compound	superconducting temperature (experimental) [K]
ZrIrSi (Pnma, from the electrical resistivity, on a polycrystal)	1.7
UCoGe (Pnma, by electrical resistivity, on a single crystal)	0.6